Some typical values of the energy gap are 0.95 eV for ZnCu1.6Ag0.4SnSe4, 0 eV for AgTh2, 0.9 eV for AgAsSe2 and 3.2 eV for silver(I) chloride.